Forbidden gap
- LaCo₂P₂: 0 eV
- Mg₃P₂: 1.6 eV
- Cu₃PSe₄: 1.35 eV
- Si₄P₄Ru: 1.9 eV
- Ni₃P: 0 eV
- Ag₆PS₅Br: 1.95 eV
- BaCd₂P₂: 1.46 eV
- In3As1.989P1.011: 0.7 eV
- InAs0.76P0.24: 0.61 eV
- Pd₃P: 0 eV